Sr₂SnO₄ is known to have an energy gap of 4.6 eV. SrSi₆N₈ is a wide-gap material whose energy gap is 3.6 eV. The valence and conduction bands of SrBi₂O₆ are separated by around 1.93 eV. The accepted value for the energy gap of Sr₃BiN is 0.89 eV. What is the energy gap of SrHgSnS₄? It is around 2.72 eV. Sr0.95Ti0.995Cu0.005O3 is characterized by an energy gap of around 3.3 eV. It takes approximately 2.16 eV to lift an electron across the energy gap of Sr₂ZnCu₂(SeO)₂. For SrIr₂, the energy gap is zero. How wide is the energy gap in Sr₄Ta₂O₉? It's about 4.81 eV. SrFBiS₂ is a semiconductor with an energy gap of 1.07 eV.